What is the bandgap of YB₄? It has none, as it is a metal. What is the bandgap of ThB? It has none, as it is a metal. LuB₁₂ has no bandgap: it is a metal. For LuRuB₂, the bandgap is zero. For CeRu₃B₂, the bandgap is zero. The accepted value for the bandgap of MgB₇ is around 1.9 eV.